Table 6. Band gap of some solids
Material	$E_g$ (eV)
HfSiS	0
Cr₂S₃	0.9